Reported measurements

composition	unit cell (measured)
PdTe0.33Bi0.67 (P63/mmc, 295 K)	a = 4.2 Å, c = 5.69 Å